CuHCSO5 (P21/c) | experimental | unit cell 14.00 Å³ per atom
K2Ag4Se3 (C2/m) | experimental | unit cell 24.69 Å³ per atom